Values from experiment

| compound | band gap [eV], measured |
|---|---|
| MnCN2 (R-3m, powder, N K-edge X-ray emission and absorption, 295 K) | 3.4 |
| Cu2GeS3 (Cc, exciton photoluminescence) | 1.59 |
| Mg2Ge0.6Si0.4 (Fm-3m, intrinsic resistivity against temperature) | 0.75 |
| HfTe5 (Cmcm, magneto-infrared Landau level spectroscopy, 4.2 K) | 0.01 |